Measured properties

Q: What ordered moment has been measured for Nd2NaOsO6 (P21/c, powder, monoclinic double perovskite, for Os, 4 K)?
A: 0.9 μB.

Task: give the experimental result for Cs2Cu3SnF12 (P21/c, powder, monoclinic low-temperature phase, for Cu, 10 K).
Answer: ordered moment 0.52 μB